| formula | band gap [eV], lab-measured |
|---|---|
| Zn0.956Y0.044O (P63mc, film, optical absorption edge) | 3.25 |
| LaSF (P4/nmm, powder, diffuse reflectance) | 2.71 |
| Cd(InTe2)2 (I-42m, photoreflectance, 295 K) | 1.22 |
| AgGaSe2 (I-42d) | 1.83 |
| SnSe (P213, nanostructure, cubic pi-SnS type, 64 atoms per cell, UV-vis-NIR absorption) | 1.28 |
| BiOCl (P4/nmm, powder, tetragonal, UV-vis diffuse reflectance) | 3.19 |
| ZnO (F-43m, film, band-edge photoluminescence, 300 K) | 3.27 |
| Ge3Bi2Te6 (R-3m, intrinsic conductivity against temperature, 0 K) | 0.24 |
| Ni0.85Fe0.15O (R-3m, film, optical transmittance) | 3.64 |
| Ga1.4In0.6O3 (C2/m, beta-Ga2O3 type, monoclinic, diffuse reflectance, 300 K) | 3.98 |
| SrS2 (C2/c, nanostructure, diffuse reflectance) | 2.47 |
| BaCu2S2 (Pnma, film) | 2.3 |
| Na6CdS4 (P63mc, diffuse reflectance) | 2.92 |
| Mg0.28Ni0.72O (Fm-3m, optical transmission) | 3.9 |
| Sr2CaWO6 (P21/c, powder, diffuse reflectance) | 3.6 |
| AgGa0.5In0.5Te2 (I-42d, film, optical absorption edge, 295 K) | 1.16 |
| ZnO (P63mc) | 3.4 |
| Mg0.46Zn0.54O (P63mc) | 4.2 |
| LaCuSO (P4/nmm, film, free-exciton photoluminescence peak (exciton bound by about 50 meV), 300 K) | 3.21 |
| TiO2 (I41/amd, powder, anatase, UV-Vis diffuse reflectance) | 3.27 |
| AsP (Cmce, FTIR absorption) | 0.23 |
| Cu0.2Ag0.8InTe2 (I-42d, diffuse reflectance, 295 K) | 0.93 |
| PbHfO3 (Pbam, perovskite, optical measurement) | 3.4 |
| ZnP2 (P21/c, beta, monoclinic, exciton optical spectroscopy) | 1.6 |
| Cu3SbSe3 (Pnma, powder, optical absorption edge, 295 K) | 0.95 |
| Zn0.9Ca0.1O (P63mc, film, optical reflectance and transmittance) | 3.34 |
| GaN0.999995C0.000005 (F-43m, film, photoluminescence excitation edge, 10 K) | 3.31 |
| SrGa2Te4 (I4/mcm, powder, diffuse reflectance, 295 K) | 0.93 |
| SnS1.76Se0.24 (P-3m1, optical absorption, 300 K) | 1.95 |
| OsAsS (P21/c, powder, optical, 300 K) | 1.3 |
| TeO3 (R-3c, powder, VF3-type rhombohedral (phase I, beta-TeO3)) | 3.25 |
| ZnOP0.06 (P63mc, nanostructure, UV-vis Tauc plot) | 3.29 |